Take the band gap of Ga0.6In0.4As to be around 0.9 eV.

The band gap of ZrRuAs is 0 eV, as it is metallic.

InAs0.4Sb0.6 exhibits a band gap of 0.1 eV.

KSnAsS5 has a wider band gap (2.11 eV) than OsAs2 (0.9 eV).

How wide is the band gap in Ag3AsS3? It's about 2.0 eV.